Values from experiment

composition & method & Vickers hardness [GPa] \\
\hline
Cr2AlC (P63/mmc, (10-10) face, load 0.49 N) & experiment & 6.6 \\
MgAl2Cu (Cmcm, 293 K) & experiment & 4.4 \\
Hf0.0092Mo0.9908 (Im-3m, load 9.81 N, 300 K) & experiment & 1.9 \\
Cu2O (Pn-3m, load 0.98 N) & experiment & 1.9 \\
LaB6 (Pm-3m, load 0.29 N) & experiment & 27 \\
BN (F-43m) & experiment & 63 \\
Hf3Ge2 (P4/mbm, polycrystal) & experiment & 5.7 \\
CuBiS2 (Pnma, load 0.98 N) & experiment & 1.9 \\